{"formula": "RbLi6B2O6F (Pnma, 296 K)", "source": "measured", "unit cell": "a = 8.414 Å, b = 15.96 Å, c = 5.081 Å, 10.66 Å³ per atom"}
{"formula": "CsSn (P-43n)", "source": "measured", "unit cell": "a = 14.447 Å, 47.12 Å³ per atom"}
{"formula": "YOF (R-3m, powder)", "source": "measured", "unit cell": "a = 3.798 Å, c = 18.886 Å"}
{"formula": "Ti4.968Si2.872Al0.16 (P63/mcm)", "source": "measured", "unit cell": "a = 7.453 Å, c = 5.153 Å"}
{"formula": "Sn2IF3 (Cmcm)", "source": "measured", "unit cell": "a = 4.371 Å, b = 13.502 Å, c = 9.34 Å, 22.97 Å³ per atom"}
{"formula": "Sr3Ir2O7F2 (C2/c, fluorinated bilayer Ruddlesden-Popper, monoclinic, 298 K)", "source": "measured", "unit cell": "a = 24.247 Å"}
{"formula": "La2O2S (P-3m1, powder)", "source": "measured", "unit cell": "c = 6.947 Å"}
{"formula": "Hg5GaInSe8 (F-43m)", "source": "measured", "unit cell": "a = 11.79 Å"}
{"formula": "PtBr3 (R-3)", "source": "measured", "unit cell": "a = 22.318 Å, c = 9.034 Å, 27.06 Å³ per atom"}
{"formula": "Ba2S3 (I41md)", "source": "measured", "unit cell": "a = 6.112 Å, c = 15.95 Å"}
{"formula": "C10H8BiCl3N2 (P-1, 100 K)", "source": "measured", "unit cell": "13.24 Å³ per atom"}
{"formula": "LiH6C4O6Cl (P-1, 110 K)", "source": "measured", "unit cell": "10.29 Å³ per atom"}
{"formula": "K2CeN6O18 (P-3, 293 K)", "source": "measured", "unit cell": "a = 13.574 Å, c = 6.662 Å, 13.12 Å³ per atom"}
{"formula": "H12C5N2F4 (P21/c, 100 K)", "source": "measured", "unit cell": "9.38 Å³ per atom"}
{"formula": "Cs6InAs3 (P21/m)", "source": "measured", "unit cell": "a = 10.469 Å, b = 6.356 Å, c = 12.208 Å"}
{"formula": "Fe2.83O4 (Fd-3m)", "source": "measured", "unit cell": "a = 8.381 Å"}
{"formula": "AsCl3 (P212121, 221 K)", "source": "measured", "unit cell": "a = 4.296 Å"}
{"formula": "TiAs2O7 (P21/c, 298 K)", "source": "measured", "unit cell": "13.49 Å³ per atom"}
{"formula": "RbBeF3 (P212121)", "source": "measured", "unit cell": "b = 5.74 Å"}
{"formula": "Ta4SiTe4 (Pbam)", "source": "measured", "unit cell": "a = 10.536 Å, b = 18.275 Å, c = 4.799 Å, 25.67 Å³ per atom"}
{"formula": "NdBi2BrO4 (P4/mmm)", "source": "measured", "unit cell": "a = 3.928 Å, c = 9.219 Å, 17.78 Å³ per atom"}
{"formula": "ZrC0.71O0.29 (Fm-3m)", "source": "measured", "unit cell": "a = 4.683 Å"}
{"formula": "LaTa3O9 (Pnma)", "source": "measured", "unit cell": "a = 6.543 Å, b = 7.649 Å, c = 12.583 Å, 12.11 Å³ per atom"}
{"formula": "MnNiSb (F-43m)", "source": "measured", "unit cell": "a = 5.93 Å"}
{"formula": "RbGaS2 (C2/c, 293 K)", "source": "measured", "unit cell": "26.01 Å³ per atom"}
{"formula": "La2FeCoO6 (Pnma)", "source": "measured", "unit cell": "a = 5.435 Å, b = 7.702 Å, c = 5.485 Å"}
{"formula": "CsWF6 (R-3, powder)", "source": "measured", "unit cell": "a = 7.85 Å"}
{"formula": "Dy3GaFeS7 (P63, 293 K)", "source": "measured", "unit cell": "a = 9.595 Å, c = 6.111 Å"}
{"formula": "LiFeCr4O8 (F-43m, ceramic, A-site ordered cubic spinel, 300 K)", "source": "measured", "unit cell": "a = 8.275 Å"}
{"formula": "K2MgCr2H4O10 (P-1)", "source": "measured", "unit cell": "12.42 Å³ per atom"}
{"formula": "Ca2PN3 (Cmce, 293 K)", "source": "measured", "unit cell": "a = 5.199 Å, b = 10.315 Å, c = 11.283 Å"}
{"formula": "SrAs2(HO2)4 (P-1)", "source": "measured", "unit cell": "a = 8.707 Å, b = 7.872 Å, c = 5.939 Å"}